Consider Sr2Ni0.8Zn0.2TeO6, which has a bandgap of 3.76 eV.

Ce₂Te₃ is a semiconductor with a bandgap of 1.2 eV.

What is the bandgap of Pu₂TeO₂? It is 0.65 eV.

The bandgap is 1.47 eV in Tl₂TeI₆, against 0.62 eV in BiTeBr.

CoTeO₄ is a semiconductor with a bandgap of around 2.42 eV.